| Material | $E_g$ (eV) |
|---|---|
| BaGa2SnSe6 | 1.95 |
| Ba0.928Ca0.072Si2 | 1.17 |